Values from experiment

RbTi2P3O12 (R-3c, 295 K) by measurement -> unit cell a = 8.29 Å, c = 23.53 Å, 12.97 Å³ per atom
As9Pb7S20 (P21) by measurement -> unit cell 23.89 Å³ per atom
C3H7O2N (P212121, 23 K) by measurement -> unit cell a = 5.789 Å, b = 5.939 Å, c = 12.252 Å, 8.10 Å³ per atom
KInTe2O6 (Pnma, 298 K) by measurement -> unit cell a = 13.304 Å, b = 5.834 Å, c = 8.251 Å, 16.01 Å³ per atom
NaEuAsS4 (Ama2, 100 K) by measurement -> unit cell a = 9.998 Å, b = 9.962 Å, c = 6.764 Å, 24.06 Å³ per atom
YFeB4 (Pbam, 100 K) by measurement -> unit cell c = 3.409 Å
Sr4Fe4O11 (Cmmm) by measurement -> unit cell a = 7.702 Å, b = 10.974 Å, c = 5.473 Å, 12.17 Å³ per atom
Zn0.8Cu0.2Te (F-43m, film) by measurement -> unit cell a = 6.086 Å
PtF5 (P21/c, 293 K) by measurement -> unit cell 14.00 Å³ per atom
Ti3Ir (Pm-3n) by measurement -> unit cell a = 5.009 Å, 15.71 Å³ per atom
C8H16Au2N8Zn (C2/m, 200 K) by measurement -> unit cell 10.98 Å³ per atom
Ca3Al2O6 (Pm-3m) by measurement -> unit cell a = 7.624 Å, 13.43 Å³ per atom